Table 7. Band gap of some solids
Material	$E_g$ (eV)
MgMoO4	4.97
LaCoPO	0